| Crystal | Bandgap (eV) |
|---|---|
| AgMnO2 | 1.43 |
| manganese monoarsenide (MnAs) | 0 |
| manganese gallium sulfide | 3.47 |
| manganese thiophosphate | 3.0 |
| MnHg | 0 |
| BiMn2O5 | 1.2 |
| La2MnNiO6 | 1.4 |
| gadolinium manganite (GdMnO3) | 1.2 |
| Mn(SbO2)2 | 2.65 |
| manganese metal (Mn) | 0 |